formula	value (lab-measured) [1/GPa]
BS (R-3m, powder, rhombohedral, gamma-GaS type, 300 K): d ln(omega)/dP at P=0, A1(4)	0.0048
KOs2O6 (Fd-3m): volume compressibility, -(dV/V0)/dP	0.00726